Mo8Ga41 is a metal, with no bandgap. Consider In0.99Ga0.01As, which has a bandgap of approximately 0.41 eV. GaNb4Se8 possesses a bandgap of 0.12 eV. The valence and conduction bands of In0.14Ga0.86Sb are separated by about 0.55 eV. Take the bandgap of Al0.4Ga0.6Sb to be about 1.16 eV. Eg(GaF3) = 9.8 eV. Ga2SeTe2 (Eg = 1.27 eV) is a semiconductor. Another example is CdGa2O4, with a bandgap of 3.5 eV. URuGa is metallic, so its bandgap is 0 eV. Take the bandgap of CsGaSnS4 to be 3.02 eV.